Measurements on Ca0.96Na0.02Mg0.93Fe0.03Cr0.02Si2O6 (C2/c, 298 K) yield an elastic constant C46 of 6.4 GPa.